Values from experiment

Measurements on NdBr3 (Cmcm) yield a melting point of 956 K. By experiment, one obtains for PI3 (P63) a melting point of 334 K. By experiment, one obtains for Cl5W (C2/m) a melting point of 526 K. By experiment, one obtains for C6H3Cl3 (P212121) a melting point of 335.9 K. By experiment, one obtains for CoGeO3 (C2/c, powder) a melting point of 1650 K. Measurements on B (R-3m) yield a melting point of 2348 K. Measurements on Li2BeF4 (R-3) yield a melting point of 732 K. By experiment, one obtains for S(ClO)2 (Fdd2) a melting point of 219 K. Measurements on Kr (Fm-3m) yield a melting point of 116 K. Measurements on Se (P3121) yield a melting point of 493.6 K. Measurements on CH2N4 (P1) yield a melting point of 430 K. Measurements on Cs3LaI6 (Fm-3m) yield a melting point of 941 K. By experiment, one obtains for NaF (Fm-3m) a melting point of 1269 K. Measurements on NaY(WO4)2 (I41/a) yield a melting point of 1483 K. Measurements on Li2TiO3 (Fm-3m) yield a melting point of 1820 K. Measurements on TbZn (Pm-3m) yield a melting point of 1318 K. By experiment, one obtains for AuSn (P63/mmc) a melting point of 692.4 K. Measurements on K3TbCl6 (Fm-3m) yield a melting point of 1049 K. By experiment, one obtains for Tl2Sn(AsSe3)2 (P-3, powder) a melting point of 623 K. Measurements on NiO (Fm-3m) yield a melting point of 2230 K. Measurements on Nb5Si3 (I4/mcm) yield a melting point of 2793 K. By experiment, one obtains for TeCl4 (C2/c) a melting point of 497 K. By experiment, one obtains for GaI3 (P21/c) a melting point of 485 K. Measurements on Na3SbS4 (I-43m) yield a melting point of 894 K.